Table 1. Band-gap energy of some solids
Material	E_g (eV)
PdPS	1.4
CuS2	0